Measured properties

composition, source, bulk modulus [GPa]
V2Cu2O7 (C2/c), measured, 53.9